Consider CuIr2S4, which has a band gap of approximately 0.15 eV. The band gap of Cu4Al3 is 0 eV, as it is metallic.